| Compound | Eg (eV) |
|---|---|
| PtBiTe | 0 |
| LaOBiS2 | 1.0 |
| bismuth(III) oxychloride | 3.22 |
| Mn(BiTe2)2 | 0.17 |